Band gap
- Ag₇PbP₃S₁₂: 2.09 eV
- CeFe₄P₁₂: 0.13 eV
- Cu₆PS₅Cl: 2.22 eV
- thorium(IV) phosphide: 0.43 eV